bismuth orthotantalate
Bandgap: 2.7 eV

PbBi₂Te₄
Bandgap: 0.2 eV

yttrium palladium bismuthide
Bandgap: 0.1 eV

bismuth thioiodide (BiSI)
Bandgap: 1.63 eV

Nb₃Bi
Bandgap: 0 eV

lithium bismuthide (Li₃Bi)
Bandgap: 0.7 eV